How wide is the band gap in Na3PS4? It's approximately 4.05 eV.

NaSc(SeO3)2 has a wider band gap (5.5 eV) than Na2Ga2SiS6 (3.93 eV).

Hg4Na has no band gap: it is a metal.